Band-gap energy
- KI: 6.2 eV
- CuI: 3.0 eV
- LiIn(IO3)4: 4.27 eV
- IrI3: 1.49 eV
- Hg3S2I2: 2.25 eV
- Cs3ZnI5: 4.33 eV
- CsSnIBr2: 1.65 eV
- PbSbO2I: 2.48 eV
- InMo6Se8: 0 eV
- In2Se3 (R3m): 1.35 eV